What is the band gap of CsTe2O6? It is around 1.36 eV. Cs2Sn2Br3I3 is a semiconductor whose band gap is around 1.56 eV.